Measured properties

Measurements on YCo12B6 (R-3m) yield a net moment of 5.3 μB per formula unit.

Measurements on Ni2MnIn (Fm-3m) yield a net moment of 4.4 μB per formula unit.